Values from experiment

- Li3SrMnN3 (R-3, 295 K): unit cell (measured) a = 5.859 Å, c = 19.086 Å
- Cs5SiAs3 (Pnma): unit cell (measured) a = 14.467 Å, b = 6.043 Å, c = 15.82 Å, 38.42 Å³ per atom
- LaI (P63/mmc): unit cell (measured) a = 3.929 Å, c = 9.712 Å, 32.46 Å³ per atom
- OsO2F3 (P21/c, 133 K): unit cell (measured) 13.59 Å³ per atom